compound	band gap (measured) [eV]
ZnSb (Pbca)	0.5
Ag2CrO4 (Pnma, powder, orthorhombic, UV-vis diffuse reflectance, 300 K)	1.69
Cu2GeS2.4Se0.6 (Cc, quantum-efficiency edge, 295 K)	1.57
GaN (P63mc, film, wurtzite, spectroscopic ellipsometry)	3.45
MnFe2O4 (Fd-3m, nanostructure, 6 nm, diffuse reflectance)	1.5
PbO (P4/nmm, an indirect gap, at 300 K, by optical absorption, on a single crystal)	1.94
GaAs0.6P0.4 (F-43m, 300 K)	1.91
Sb1.9Cu0.1S3 (Pnma, film, optical transmittance)	1.72